| Crystal | Bandgap (eV) |
|---|---|
| SrGa2S4 | 4.4 |
| Sr3AlSb3 | 0.7 |
| SrAl2O4 | 6.5 |
| SrS | 4.1 |
| Sr(SbO3)2 | 5.0 |
| Sr2Sb2Se3O2 | 1.72 |
| Pb0.4Ca0.3Sr0.3MoO4 | 3.4 |
| SrPt2Sb2 | 0 |
| SrIBr | 5.7 |
| Sr3Fe2Cl2O5 | 2.2 |